Ti3Bi has a band gap of 0 eV. It is a metal.

BiS2 is a semiconductor whose band gap is 1.1 eV.